Values from experiment

CsCuC2 (P42/mmc, powder) by measurement -> unit cell c = 9.142 Å
CsAsF6 (R-3) by measurement -> unit cell a = 7.723 Å
HoSeClO3 (Pnma, 293 K) by measurement -> unit cell a = 7.209 Å, b = 6.926 Å, c = 8.769 Å, 18.24 Å³ per atom
Ta5Si3 (P63/mcm) by measurement -> unit cell a = 7.469 Å
CoCN2 (P63/mmc, 293 K) by measurement -> unit cell c = 9.39 Å
Zr9Ni11 (I4/m, polycrystal) by measurement -> unit cell a = 9.881 Å, c = 6.613 Å
C4H8NO6SeV (P-1, 100 K) by measurement -> unit cell 10.04 Å³ per atom
NaNpCO5 (Pmn21) by measurement -> unit cell a = 4.856 Å, b = 4.368 Å, c = 10.68 Å, 14.16 Å³ per atom
K3InMo4O15 (C2/c, 293 K) by measurement -> unit cell 16.86 Å³ per atom
SrNbO3 (Pm-3m, cubic perovskite) by measurement -> unit cell a = 4.02 Å
Fe1.984P0.0095O3 (R-3c) by measurement -> unit cell a = 5.037 Å, c = 13.748 Å
Cu0.96Zn0.04InTe2 (I-42d) by measurement -> unit cell a = 6.221 Å, c = 12.355 Å
Tm26Ru8In9 (P4/mbm, polycrystal) by measurement -> unit cell c = 15.823 Å
ZnCu2GeS4 (Pmn21, powder) by measurement -> unit cell a = 7.509 Å, b = 6.479 Å, c = 6.192 Å
NiH12SO10 (P43212) by measurement -> unit cell a = 6.78 Å, c = 18.288 Å, 8.76 Å³ per atom
Na2V3O7 (P31c) by measurement -> unit cell a = 10.886 Å, c = 9.538 Å, 13.60 Å³ per atom